How wide is the band gap in Ca5In2Sb6? It's 0.64 eV. InCuSnS4 is a semiconductor. Its band gap is around 1.52 eV. CeIn3 has no band gap: it is a metal. LaRhIn5 has no band gap: it is a metal.